How wide is the band gap in NaSbS2? It's 1.73 eV. With a band gap of approximately 3.0 eV, K4GeP4S12 is a semiconductor. Another example is Lu2S3, with a band gap of 3.18 eV. The band gap of RuAsS (1.2 eV) is narrower than that of As2S3 (2.5 eV). The valence and conduction bands of Cs2CdGe3S8 are separated by 3.38 eV.